For Pd₃P, the bandgap is zero. Another example is KPAuSe₃, with a bandgap of 1.93 eV. La₆Ni₆P₁₇ is a metal, with no bandgap. GaP0.5As0.5 is a semiconductor with a bandgap of around 2.03 eV.